| Crystal | Eg (eV) |
|---|---|
| lithium zinc arsenide (LiZnAs) | 1.51 |
| K2ZnTe2 | 3.0 |
| PrZnAsO | 1.9 |
| Pb3Zr5 | 0 |
| zirconium nickel stannide | 0.46 |
| Ti0.95Zr0.05O2 | 2.81 |
| Ti0.25Zr0.75 | 0 |
| BaHf0.64Zr0.36S3 | 1.96 |
| Zr3N4 (I-43d) | 1.6 |
| BaHf0.057Zr0.943S3 | 1.87 |